Reported measurements

- Al2SiO5 (P-1, powder, 300 K): Initial slope db/dP of kyanite's lattice constant b, from the fit b = 7.838 - 0.0137 P + 0.00023 P^2 (A, GPa) in a compression run to 17.5 GPa (negative means b shrinks under pressure): value (experimental) -0.0137 A/GPa